Table 6. Bandgap of some solids
Material	Eg (eV)
VC0.5	0
vanadium diboride	0
Ti0.995V0.005O2	3.21
thulium vanadate (TmVO₄)	3.7
vanadium metal	0
vanadium(IV) oxide	0.65
LiMgP0.83V0.17O4	3.9
sodium tetrathiovanadate	2.1
OsV₃	0
manganese metavanadate	1.31